TaH6C2Cl3O2 (P-1, 100 K) by measurement -> unit cell 13.59 Å³ per atom
Zr4Ni2N (Fd-3m, powder) by measurement -> unit cell a = 12.17 Å
SnC2(SN)2 (P-1, 143 K) by measurement -> unit cell a = 4.879 Å, b = 5.669 Å, c = 10.184 Å
WS1.8Se0.2 (P63/mmc) by measurement -> unit cell a = 3.17 Å
TlC4O2F2 (P-1, 293 K) by measurement -> unit cell 13.59 Å³ per atom
La2Zr2O7 (Fd-3m) by measurement -> unit cell a = 10.819 Å
Mo2FeB2 (P4/mbm, powder) by measurement -> unit cell a = 5.807 Å, c = 3.142 Å
ZrO2 (Fm-3m) by measurement -> unit cell a = 5.09 Å, 10.99 Å³ per atom
AsS (P21/c, 293 K) by measurement -> unit cell 25.03 Å³ per atom
C15H5F3NO2S (P21/c, 296 K) by measurement -> unit cell 11.15 Å³ per atom
LiH5C4O6 (P21, 120 K) by measurement -> unit cell 9.36 Å³ per atom
MnB4 (P21/c, 293 K) by measurement -> unit cell b = 5.373 Å, c = 5.511 Å
LaRh6Ge4 (P-6m2) by measurement -> unit cell a = 7.158 Å, c = 3.873 Å
SmRhIn5 (P4/mmm) by measurement -> unit cell a = 4.614 Å, c = 7.459 Å
BeTl2F4 (Pnma, 200 K) by measurement -> unit cell a = 7.7 Å, b = 5.867 Å, c = 10.404 Å, 16.79 Å³ per atom
Li4NiTeO6 (C2/m) by measurement -> unit cell a = 5.16 Å, b = 8.891 Å, c = 5.143 Å
CoH16C4N2Cl4 (P21/c, 297 K) by measurement -> unit cell 12.02 Å³ per atom
C8H3F5N (P-1, 153 K) by measurement -> unit cell 11.07 Å³ per atom
Fe3Mo3C (Fd-3m, powder) by measurement -> unit cell a = 11.099 Å
H10PbC4Br4N4 (P-1, 293 K) by measurement -> unit cell 15.75 Å³ per atom
MnWN2 (P63mc, powder) by measurement -> unit cell a = 2.921 Å
K3TbSi3H2O10 (Pnma, 180 K) by measurement -> unit cell a = 13.21 Å, b = 13.543 Å, c = 5.907 Å, 13.91 Å³ per atom
Sr2CrReO6 (Fm-3m, powder) by measurement -> unit cell a = 7.815 Å
CuAsS (Pnma, 298 K) by measurement -> unit cell a = 11.347 Å, b = 3.753 Å, c = 5.453 Å, 19.35 Å³ per atom